IrSi3As3 has a 1.2 eV band gap.

It takes 7.0 eV to lift an electron across the band gap of Sr2MgSi2O7.

CeSi has no band gap: it is a metal.

Consider Ba3In2O5Cu2S1.5Se0.5, which has a band gap of 1.65 eV.